How wide is the bandgap in Fe0.17ZrSe2? It's approximately 0.43 eV.

CoSe₂ is a metal, with no bandgap.

SbSeBr has a 1.84 eV bandgap.

SnSe0.67S0.3I0.03 has a bandgap of 0.97 eV.

How wide is the bandgap in Pb0.83Sn0.17Se? It's 0.11 eV.

SeTh has a bandgap of 0 eV. It is a metal.